composition & method & Young's modulus [GPa] \\
\hline
Ti0.71V0.29C (Fm-3m) & experiment & 453 \\